Hf0.75Nb0.25 has a bandgap of 0 eV. It is a metal. HfSiS has no bandgap: it is a metal. HfNi2Al is a metal (Eg = 0 eV). The bandgap of C20H6F12N2S2 is 2.91 eV.